| Material | $E_g$ (eV) |
|---|---|
| Cs5P5Se12 | 2.17 |
| Cu2BaSnSeS3 | 1.8 |
| Sc2Se3 | 2.13 |
| LaFS0.11Se0.89 | 2.23 |
| In4Se3 | 0.65 |
| Cu2ZnSn0.8Si0.2Se4 | 1.3 |
| MgSe | 4.05 |
| ZnAl2Se4 | 3.5 |
| As2Se3 | 2.1 |
| BaSe | 3.7 |